SrZnSiSe4 possesses an energy gap of approximately 1.93 eV.

SrMg3SiN4 is a wide-gap material with an energy gap of 3.9 eV.

The conduction band of SrGa2S4 lies 4.4 eV above its valence band.

The conduction band of Sr2Ni0.2Zn0.8TeO6 lies 4.05 eV above its valence band.

SrSn0.8Al0.2O3 is a wide-gap material with an energy gap of 4.0 eV.

SrCdGeS4 (Eg = 2.6 eV) is a semiconductor.

SrRu2As2 is a metal (Eg = 0 eV).

Li2SrGeS4 is a wide-gap material. Its energy gap is about 3.75 eV.

The energy gap of Sr2ZnTeO6 is 4.14 eV.

What is the energy gap of SrCu2As2? It has none, as it is a metal.